The conduction band of Ba₂ThCu₂S₅ lies around 1.86 eV above its valence band. Consider Cu2GeS1.2Se1.8, which has a gap of 1.26 eV. CuSe₃Br is known to have a gap of 2.0 eV. The gap of CsCu₂Br₃ is around 3.89 eV. Going from CuSm₃GeS₇ to Cu1.10Ga1.09Ge0.91S4, the gap rises from 2.29 eV to 2.49 eV.